The bandgap in Ca₅Al₂Sb₆ amounts to 0.5 eV. Ga0.75In0.25Sb exhibits a bandgap of around 0.5 eV. Ti₃Sb has no bandgap: it is a metal. The valence and conduction bands of ScNiSb are separated by 0.38 eV.